Take the bandgap of Rb₂Cd(SeO₃)₂ to be around 4.75 eV. SrCd₂P₂ exhibits a bandgap of 1.29 eV. CdSiO₃ is an insulator with a bandgap of 5.1 eV. The bandgap in CdAs₂ amounts to about 1.0 eV. CeCd₃P₃ and CdI₂ have bandgaps of 0.75 and 3.5 eV, respectively.